The bandgap is 0 eV for LuOs₃B₂, 0 eV for LuAu, 0 eV for LuNiAl, 3.26 eV for Zn0.95Mg0.05O, 3.06 eV for K2Mg0.5Zn2.5Se4, 0.9 eV for BaFMgBi, 1.92 eV for Cs₂MgSn₃Se₈, 2.38 eV for MgDy₂S₄, 0 eV for Mg and 3.54 eV for CaMg₂AlN₃.